Table 4. Band gap of some solids
Material	$E_g$ (eV)
AlNb2	0
BaNbO(IO3)5	3.64
Nb3Sn2	0
Cu3NbS3.2Se0.8	2.43
CeNbO4	3.25
Nb3Si	0
CuNb2O6	1.9
Nb8Cu2O21	1.65
NbAgSe2O7	3.12
Nb3Tl	0